Consider BaFMgBi, which has an energy gap of around 0.9 eV.

Consider Ba₂InO₃F, which has an energy gap of approximately 4.28 eV.

K₂SiF₆ is known to have an energy gap of approximately 9.6 eV.

The conduction band of YOF lies about 7.2 eV above its valence band.